Ti0.993V0.007O2 is a wide-gap material whose bandgap is 3.18 eV. Cerium(III) vanadate and Ba3(VO4)2 have bandgaps of 1.8 and 3.8 eV, respectively. It takes around 0.9 eV to lift an electron across the bandgap of NaV2O5.